| Compound | Band gap (eV) |
|---|---|
| Pb3Se2Br2 | 1.48 |
| V3Pb | 0 |
| lead(II) iodide | 2.32 |
| ZnGa6Pb5S15 | 2.32 |
| Pb19As26S58 | 1.59 |
| Pb0.97Ge0.03Se | 0.25 |
| PbSbO2I | 2.48 |
| Cu2PbO2 | 1.7 |
| CsPb2Cl5 | 4.27 |
| CuPb13Sb7S24 | 1.44 |